Sr₂GaO₃CuS is a semiconductor whose band gap is 2.43 eV.

LiGaGe₂Se₆ is a semiconductor. Its band gap is around 2.64 eV.

The band gap of AgGaGe₂Se₆ is approximately 2.15 eV.

The band gap of cadmium gallate (CdGa₂O₄) is 3.5 eV.

With a band gap of about 2.43 eV, cadmium gallium selenide is a semiconductor.

Li0.6Ag0.4GaS2 and Li0.8Zn0.2Ge1.8Ga0.2N3 have band gaps of 3.4 and 3.54 eV, respectively.

For CuGa0.25In0.75Se2, the band gap is 1.13 eV.

In1.2Ga0.8HgSe4 is characterized by a band gap of 1.79 eV.

GaFeO₃ is a semiconductor with a band gap of 2.7 eV.